The bandgap is 3.0 eV for Cu0.11Li0.89GaO2, 0.1 eV for LiAg3(RuO3)2, 2.2 eV for Li2CdSnSe4, 4.65 eV for Li2GeTeO6, 2.4 eV for LiLa3SnS7 and 2.3 eV for Li2PtO3.